CoSc is a metal, with no band gap.

LuGa₅Co is a metal, with no band gap.

The conduction band of Co₂O₃ lies approximately 1.8 eV above its valence band.

Y₃Co is a metallic conductor, and has no band gap.

CoTa₂O₆ (Eg = 3.22 eV) is a wide-gap material.

For Co₃In₂S₂, the band gap is zero.